| Crystal | Bandgap (eV) |
|---|---|
| Ho3GaS6 | 3.03 |
| CsInSnS4 | 2.92 |